URuGa
Bandgap: 0 eV

Sn7Ru3
Bandgap: 0 eV

PuRu2
Bandgap: 0 eV

RuPAs
Bandgap: 0.8 eV

Ti3S
Bandgap: 0 eV

Y3GaS6
Bandgap: 2.88 eV